Experimental results

[lab-measured] C (P63/mmc, monolayer, graphene monolayer, 300 K): in-plane stiffness = 305 N/m